Table 3. Band-gap energy of some solids
Material	E_g (eV)
PrFeO₃	1.99
lutetium phosphate (LuPO₄)	8.27
lanthanum vanadium trioxide (LaVO₃)	1.1
Zn0.07Ga0.93N0.93O0.07	2.89
silver(I) selenite	3.72
NH₄H₂PO₄	6.8
VAl(TeO₄)₂	2.9
Sr(RuO₃)₂	0.4
erbium chromite	3.28
Ba₃Lu₄O₉	5.64